MgTa2O6 is a wide-gap material. Its bandgap is 4.28 eV. The bandgap of MgSnN2 is about 2.3 eV. Mg2PN3 exhibits a bandgap of about 5.0 eV. Mg is a metal ($E_g$ = 0 eV). Consider MgTe, which has a bandgap of approximately 3.5 eV. For Ba2MgMoO6, $E_g$ = 2.7 eV.